Researchers measured MnPtGe (P-62c, powder) and found that its unit cell is c = 6.837 Å. When GdB4 (P4/mbm) is measured, the unit cell is a = 7.146 Å, c = 4.048 Å. When H3C2O2 (P21/c, 323 K) is measured, the unit cell is 10.07 Å³ per atom. When PNCl2 (Pnma) is measured, the unit cell is a = 14.12 Å, b = 12.99 Å, c = 6.19 Å, 23.65 Å³ per atom. When Mn0.91Fe0.09CoGe (P63/mmc, 295 K) is measured, the unit cell is a = 4.095 Å, c = 5.296 Å. Researchers measured V0.995W0.005O2 (P42/mnm, nanostructure, 340 K) and found that its unit cell is a = 4.557 Å, c = 2.854 Å. Researchers measured Lu2CrFeO6 (Pnma, 300 K) and found that its unit cell is a = 5.527 Å, b = 7.519 Å, c = 5.197 Å. Researchers measured PH11C6N2O4 (P21/c, 293 K) and found that its unit cell is 9.61 Å³ per atom.